For YBa₂Cu₃O₆, the forbidden gap is 1.7 eV. Consider UO₃, which has a forbidden gap of around 2.3 eV. For InSbMoO₆, the forbidden gap is 2.9 eV. Bi₄Br₃IO₄'s forbidden gap is 2.02 eV.